ZnPS3 ($E_g$ = 3.4 eV) is a wide-gap material.

MgEr2S4 exhibits an energy gap of about 2.38 eV.

For ZnBaOS, the energy gap is 3.9 eV.

As2S3 ($E_g$ = 2.5 eV) is a semiconductor.

The energy gap of Cu0.59Ga0.575Ge0.42S2 is around 2.41 eV.

Ag3CuS2 has a 1.05 eV energy gap.

It takes 1.58 eV to lift an electron across the energy gap of Mn2Ga2S5.

ScCuS2 has an energy gap of around 2.05 eV.

The accepted value for the energy gap of PtS2 is about 0.95 eV.

KCuCe2S6 exhibits an energy gap of 1.8 eV.